Table 1. Band-gap energy of some solids
Material	$E_g$ (eV)
Pt2Y	0
YNi4B	0
YNbO4	4.4
BaYSi4N7	4.9